For K₃Sb (α), $E_g$ = 1.1 eV.

The band gap of FeNiSb₆ (0.16 eV) is narrower than that of Gd₂InSbO₇ (2.9 eV).

Mg3Sb1.2Bi0.8 is known to have a band gap of 0.24 eV.

With a band gap of 0.59 eV, Ba₂Mn₂Sb₂O is a semiconductor.

Ba₂FeSbS₅ possesses a band gap of 0.95 eV.

For SiSbTe₃, $E_g$ = 0.6 eV.

What is the band gap of silver antimony disulfide (AgSbS₂)? It is around 1.72 eV.

SrCu₂Sb₂ has no band gap: it is a metal.

How wide is the band gap in Eu(CdSb)₂? It's 0.52 eV.